The conduction band of Ba2FeSbS5 lies 0.95 eV above its valence band.

FeSb2Te is a narrow-gap material with a bandgap of 0.27 eV.